The band gap in Zn0.88Mn0.12Te amounts to about 2.32 eV. ZnSe0.5Te0.5 has a band gap of about 2.3 eV. The conduction band of K2Cd2Te3 lies approximately 1.93 eV above its valence band. CuTlTe2 is characterized by a band gap of approximately 0.9 eV. Lanthanum sesquitelluride (La2Te3) is a semiconductor. Its band gap is 1.4 eV. RuSb2Te is characterized by a band gap of 1.2 eV.